Table 1. Band gap of some solids
Material	E_g (eV)
LaIrAs	0
La4Re6O19	0
La2NiO4	4.0
LaLuO3	5.6